Consider CuGaSSe, which has a band gap of 2.08 eV.

The band gap in CuGa3Se5 amounts to about 1.82 eV.

What is the band gap of Ga0.999Eu0.001N? It is 3.39 eV.

How wide is the band gap in Ga2.5As1.5Se1.5? It's about 1.6 eV.

For Ga0.6In0.4As, E_g = 0.9 eV.

For LiGa2Ir, the band gap is zero.

Ga0.51In0.49P is a semiconductor whose band gap is 1.9 eV.

E_g(CuAlGaO4) = 1.87 eV.

AgGaS2 exhibits a band gap of around 2.7 eV.

CuGa0.95In0.05Se2's band gap is 1.65 eV.